RbCu2VS4
Bandgap: 1.45 eV

SnCu5
Bandgap: 0 eV

CuNb3O8
Bandgap: 1.3 eV

CsCu5S3
Bandgap: 1.41 eV

CuAlBr2Cl2
Bandgap: 4.39 eV

Na2CuSbS3
Bandgap: 1.8 eV